Table 9. Bandgap of some solids
Material	E_g (eV)
CaAs₃	0.17
Ga0.938In0.062As0.059Sb0.941	0.64